CaMnO3 has a forbidden gap of around 1.55 eV. Ca2MgSi2O7 is known to have a forbidden gap of about 7.0 eV. Sb5O7I is known to have a forbidden gap of 3.3 eV. E_g(Ba3Sc2Cu2S2O5) = 3.27 eV. The forbidden gap of Pr4Se3O4 is about 1.87 eV. The valence and conduction bands of Sm2O3 are separated by 5.0 eV.